As measured, SrO (Fm-3m, 298.15 K) is found to have a standard entropy of 56 J/(mol K).
As measured, TlCuS (P4/nmm, 298 K) is found to have a standard entropy of 132 J/(mol K).